Band gap
- Si₃N₄: 5.05 eV
- Ca₂Al₃Si₄: 0 eV
- Cr₅Si₃: 0 eV
- Ir₂Si₂Th: 0 eV
- UPd₂Si₂: 0 eV
- CaPtSi₃: 0 eV
- YSi₂: 0 eV
- Al₂SiO₅: 9.4 eV
- Ba₄SiSb₂Se₁₁: 1.43 eV
- ReSi1.75: 0.15 eV